Nb2PdS5
Bandgap: 0 eV

Nb3Tl
Bandgap: 0 eV

NbC
Bandgap: 0 eV

NbN
Bandgap: 0 eV

NbRh
Bandgap: 0 eV

Sr2Nb2O7
Bandgap: 3.9 eV

NbC0.5
Bandgap: 0 eV

K7NbAs4
Bandgap: 1.8 eV

PbBi2Nb2O9
Bandgap: 2.88 eV

Nb3In
Bandgap: 0 eV